K2Ag2Sn2S6 has an energy gap of approximately 2.43 eV.

The energy gap of Tl2Hg3S4 (2.05 eV) is narrower than that of Tl4GeS4 (2.1 eV).

Ti2S has an energy gap of 0 eV. It is a metal.

Nb2CS2 has an energy gap of 0 eV. It is a metal.

Nb2SC has no energy gap: it is a metal.